composition	unit cell (experimental)
Co2FeGe (Fm-3m, powder)	a = 5.743 Å
NaAu(IO3)4 (P1, 293 K)	a = 5.479 Å, b = 7.045 Å, c = 8.195 Å
Ti7O13 (P-1)	10.52 Å³ per atom
CaSi2 (R-3m, 6-layer polytype, film)	a = 3.855 Å, c = 30.6 Å
MgTi2O5 (Cmcm)	a = 3.748 Å, b = 9.76 Å, c = 9.98 Å
CeTa3O9 (C2/m)	12.00 Å³ per atom
H6C4N2O (C2/c, 100 K)	9.17 Å³ per atom
MgSiO3 (Pbca)	a = 5.18 Å, b = 18.225 Å, c = 8.813 Å, 10.40 Å³ per atom